Table 7. Gap of some solids
Material	E_g (eV)
C30H38N2O2S2	2.52
CeC2	0
Cu(NCS)2	1.3
LaPd2B2C	0
PbCO3	4.4
Na2H3C3N3O4	5.06
C22H14 (P-1)	1.78
Cr2GeC	0
Rb2PdC2	2.77
Rb2HC3N3O3	4.96